| Compound | Energy gap (eV) |
|---|---|
| LaMg6Ga6S16 | 3.0 |
| HgSb4S8 | 1.68 |
| NiTa3S6 | 0 |
| Sr2GeGa2S6O | 3.15 |
| Tl2S5 | 1.5 |
| HfS2 | 1.96 |
| SrTmCuS3 | 2.57 |
| HfS1.81Te0.19 | 0.88 |
| Tl4GeS4 | 2.1 |
| Ag2BaSnS4 | 1.88 |